Table 8. Bandgap of some solids
Material	E_g (eV)
AgCl	3.2
K2PdCl4	1.83
Ba0.999Eu0.001ClI	6.26
Hg2Cl2	3.5